Task: give the experimental result for Dy2TeO2 (I4/mmm).
Answer: unit cell a = 3.923 Å, c = 12.403 Å, 19.09 Å³ per atom

Q: What unit cell has been measured for Zn0.96Cu0.04Ga2O4 (Fd-3m)?
A: a = 8.332 Å.

Q: What unit cell has been measured for ZrB12 (Fm-3m, cubic UB12-type, 293 K)?
A: a = 7.402 Å.

Q: What unit cell has been measured for Fe2Cu6SnS8 (P-4m2)?
A: a = 7.603 Å, c = 5.358 Å, 18.22 Å³ per atom.

Task: give the experimental result for RbAsO2 (Pbcm).
Answer: unit cell a = 7.297 Å, b = 7.752 Å, c = 5.411 Å, 19.13 Å³ per atom

Q: What unit cell has been measured for CaI2O6 (P21/c)?
A: 15.66 Å³ per atom.

Q: What unit cell has been measured for K2Ag4S3 (C2/m, powder)?
A: a = 17.36 Å, b = 4.296 Å, c = 11.603 Å.

Q: What unit cell has been measured for Sr3ZnRhO6 (R-3c)?
A: a = 9.619 Å, c = 11.106 Å, 13.48 Å³ per atom.

Q: What unit cell has been measured for Rb6Br4O (R-3c)?
A: a = 13.078 Å, c = 16.466 Å, 36.95 Å³ per atom.

Q: What unit cell has been measured for VH8C4O8 (Aea2, 293 K)?
A: a = 8.919 Å, b = 10.889 Å, c = 8.593 Å, 9.94 Å³ per atom.

Q: What unit cell has been measured for Na5P3H2O11 (P-1)?
A: 11.76 Å³ per atom.

Task: give the experimental result for Ba3SbFe3Si2O14 (P321, powder, langasite, 10 K).
Answer: unit cell a = 8.507 Å, c = 5.248 Å

Q: What unit cell has been measured for C8H9NO5S (P-1, 130 K)?
A: 10.06 Å³ per atom.

Q: What unit cell has been measured for GaI3 (P21/c)?
A: 41.08 Å³ per atom.

Task: give the experimental result for C9H7N2O (P-1, 298 K).
Answer: unit cell 9.73 Å³ per atom

Q: What unit cell has been measured for RhF3 (R-3c)?
A: a = 4.874 Å, c = 13.579 Å, 11.64 Å³ per atom.

Task: give the experimental result for Na3Al0.95Cr0.05F6 (P21/c).
Answer: unit cell a = 5.407 Å, b = 5.592 Å, c = 9.451 Å

Q: What unit cell has been measured for Tb2Ge2O7 (P41212, powder)?
A: a = 6.867 Å.

Task: give the experimental result for ErFe2B2 (I4/mmm).
Answer: unit cell a = 3.515 Å, c = 9.387 Å

Q: What unit cell has been measured for K2NaAlF6 (Fm-3m)?
A: a = 8.116 Å, 13.36 Å³ per atom.

Task: give the experimental result for C6N4 (P21/c, 295 K).
Answer: unit cell b = 6.214 Å

Q: What unit cell has been measured for BiC3ON9H6 (P21/c, 173 K)?
A: 11.71 Å³ per atom.

Task: give the experimental result for RbInSe2 (C2/c, 153 K).
Answer: unit cell a = 11.477 Å, b = 11.471 Å, c = 16.186 Å

Task: give the experimental result for CeO2 (Fm-3m, 295 K).
Answer: unit cell a = 5.41 Å, 13.19 Å³ per atom

Q: What unit cell has been measured for DyAl3Cl12 (P3112)?
A: a = 10.492 Å, c = 15.636 Å, 31.05 Å³ per atom.

Task: give the experimental result for NaMn6P7O24 (P21/m, 293 K).
Answer: unit cell 11.73 Å³ per atom

Q: What unit cell has been measured for SrV6O15 (P21/c, monoclinic beta vanadium bronze, Sr-ordered 2b superstructure, P21/a setting, 300 K)?
A: a = 15.436 Å, b = 7.303 Å, c = 10.163 Å.

Q: What unit cell has been measured for BaPrSn2S6 (Pmc21, 293 K)?
A: a = 4.048 Å, b = 19.891 Å, c = 11.93 Å, 24.01 Å³ per atom.

Q: What unit cell has been measured for HfGe0.92Te (P4/nmm, 180 K)?
A: a = 3.847 Å, c = 8.455 Å.

Q: What unit cell has been measured for CsYbF3 (Pm-3m)?
A: a = 4.61 Å.

Q: What unit cell has been measured for C6H8O4S (P212121, 293 K)?
A: a = 5.746 Å, b = 11.149 Å, c = 11.329 Å, 9.55 Å³ per atom.

Q: What unit cell has been measured for La4Se3O4 (Amm2)?
A: a = 8.59 Å, b = 4.101 Å, c = 13.232 Å, 21.19 Å³ per atom.